Table 1. Band gap of some solids
Material	Eg (eV)
Co0.6Zn0.4Fe2O4	1.32
Zn₂NF	2.8
ZnS0.7O0.3	3.1
Be0.6Zn0.4O	5.01
Zn₂In₂S₅	2.62
ZnSc₂S₄	2.1
Ba0.75Sr1.25ZnWO6	3.58
Zn0.11Cd0.89Se	1.82
ZnGa₆Pb₅S₁₅	2.32
Na₆ZnS₄	3.47